The bandgap is 1.75 eV for Cu2CdGeS2.4Se1.6, 2.8 eV for Cu2SrGeS4, 4.39 eV for CuAlBr4 and 0 eV for UCuSn.